The band gap of Lu2C3 is 0 eV, as it is metallic. The band gap of Al2Lu is 0 eV, as it is metallic. LuFe2O4's band gap is about 0.5 eV. The band gap of LuI3 is about 4.2 eV. What is the band gap of LuPd2Sn? It has none, as it is a metal. Lu is metallic, so its band gap is 0 eV. Another example is LiLuF4, with a band gap of 11.0 eV. Lu0.5Tm0.5VO4 is a wide-gap material whose band gap is 3.66 eV. LuN is known to have a band gap of approximately 1.6 eV. Lu2EuSe4 possesses a band gap of 1.7 eV.